Laboratory data

compound	value (measured) [1e-6 per atm]
Au (Fm-3m, 273 K): Fractional decrease of the resistivity of gold per atmosphere of hydrostatic pressure, -(1/rho)(d rho/dp), at 0 °C (positive means that the resistivity falls under pressure)	3